The conduction band of BaZn(TeO3)Cl2 lies about 4.48 eV above its valence band.

NbCl5 has a bandgap of about 2.7 eV.

For NaBi3O4Cl2, $E_g$ = 3.04 eV.

CsPbBr2.4Cl0.6 exhibits a bandgap of 2.41 eV.

For KClO4, $E_g$ = 6.0 eV.

PbCl2 ($E_g$ = 4.88 eV) is a wide-gap material.

What is the bandgap of Hg4BiSe2Cl5? It is 2.53 eV.

For TlCl, the bandgap is approximately 3.2 eV.

Another example is Cs4Cd(BiCl6)2, with a bandgap of 3.2 eV.

NiCl2 is known to have a bandgap of approximately 4.7 eV.